Energy gap
- Rb₂Ba(MoO₄)₂: 4.4 eV
- Y₂Mo₄O₁₅: 3.5 eV